silver gallium sulfide (AgGaS2)
Bandgap: 2.7 eV

CsGaS3
Bandgap: 2.78 eV

PbGa2S4
Bandgap: 2.38 eV

Ga1.04In0.96P2
Bandgap: 1.9 eV